Rh2O3 (I)
Forbidden gap: 1.4 eV

Bi0.6Dy0.4VO4
Forbidden gap: 2.62 eV